Going from Li₂La₂Ti₃O₁₀ to Li₃PO₄, the forbidden gap rises from 3.64 eV to 8.0 eV.

For LiVO₃, $E_g$ = 3.1 eV.

The valence and conduction bands of LiAg₃(RuO₃)₂ are separated by 0.1 eV.

Li₂HfTeO₆ exhibits a forbidden gap of about 3.98 eV.

$E_g$(LiGaO₂) = 5.6 eV.

The valence and conduction bands of Cu0.11Li0.89GaO2 are separated by 3.0 eV.

$E_g$(Li₂GeTeO₆) = 4.65 eV.

How wide is the forbidden gap in Li₂PdO₃? It's 2.29 eV.

For LiF, the forbidden gap is approximately 13.7 eV.